Energy gap
- Cu0.88Ga0.815Ge0.17S2: 2.15 eV
- Gd3Ga3Al2O12: 5.96 eV
- Li0.1Zn0.9Ge1.1Ga0.9N3: 3.1 eV
- Ga1.04In0.96P2: 1.9 eV
- Ga0.995B0.005Se: 1.96 eV
- Li0.9Zn0.1Ge1.9Ga0.1N3: 3.72 eV